Measured properties

formula	unit cell (experimental)
La12C6I17 (C2/c, 293 K)	34.89 Å³ per atom
BaLiZr2F11 (I4/m, 293 K)	a = 8.184 Å, c = 11.277 Å, 12.59 Å³ per atom